With an energy gap of 1.0 eV, LaMnPO is a semiconductor. GaP0.8As0.2 possesses an energy gap of around 2.2 eV. The conduction band of Cd3As1.32P0.68 lies approximately 0.23 eV above its valence band. Al1.04In0.96P2 has a 2.3 eV energy gap. Consider As0.19P0.81, which has an energy gap of 0.2 eV. The energy gap in rhodium diphosphide (RhP2) amounts to 1.0 eV. With an energy gap of about 1.6 eV, BaGe7P12 is a semiconductor. The conduction band of Sn3PO5F lies approximately 3.62 eV above its valence band. LaCd3P3 has an energy gap of approximately 0.73 eV. Take the energy gap of CrPS4 (C2) to be 2.0 eV.